Reported measurements

- ZnO (P63mc, (110) face): nanoindentation hardness (measured) 3.7 GPa
- CeN (Fm-3m, film, (001) face): nanoindentation hardness (measured) 15 GPa
- Ti0.5Mo0.5N0.77 (Fm-3m): nanoindentation hardness (measured) 31.4 GPa
- Nb6.9Co6.1 (R-3m): nanoindentation hardness (measured) 11.9 GPa